Going from BaCuSeF to RbF, the band gap rises from 3.0 eV to 10.3 eV.

What is the band gap of KCdCO3F? It is about 5.11 eV.

With a band gap of about 2.2 eV, AgF2 is a semiconductor.

Take the band gap of Sr2SnSe3F2 to be 2.24 eV.

The band gap is 2.25 eV in EuCdGeSe4, against 2.0 eV in Eu3Ag2Ge2Se8.

Consider Eu2O3, which has a band gap of around 4.3 eV.

For EuTe, Eg = 2.0 eV.

Ba0.999Eu0.001ClI has a band gap of 6.26 eV.